Cu3Pd is a metal, with no bandgap. Another example is KCuLa2S6, with a bandgap of around 2.4 eV. Cu2.06Zn1.02Ge0.57Si0.41Se4 exhibits a bandgap of about 1.54 eV. CuTaO3 is a semiconductor whose bandgap is approximately 2.23 eV. What is the bandgap of EuCu2SiS4? It is about 2.36 eV. With a bandgap of approximately 1.2 eV, samarium cuprate (Sm2CuO4) is a semiconductor. For BiCuTeO, E_g = 0.4 eV. CuAl0.5Ga0.5O2's bandgap is about 2.84 eV. The bandgap of Cu2I2Se6 is 1.95 eV. Cu2BaGeSe4 (E_g = 1.88 eV) is a semiconductor.